Cd3Se3O10 has a 4.39 eV bandgap. Take the bandgap of Li2CdGeS4 to be 3.15 eV. E_g(ZnCd2Se3) = 1.99 eV. E_g(Cd0.5Ca0.5O) = 2.83 eV.